The bandgap of PRuTi is 0 eV, as it is metallic. LiMgP is a semiconductor with a bandgap of 2.43 eV. YRu₄P₁₂ is a metal (E_g = 0 eV). The accepted value for the bandgap of GaAs0.6P0.4 is 1.91 eV.